The band gap in Sr18Ge9O5S31 amounts to 3.61 eV. For Ge2Y, the band gap is zero. $E_g$(cadmium orthogermanate (Cd2GeO4)) = 3.15 eV. For Hg2GeTe4, the band gap is 0.4 eV. EuIr4In2Ge4 is characterized by a band gap of approximately 0.26 eV. Co2MnGe is a metal ($E_g$ = 0 eV).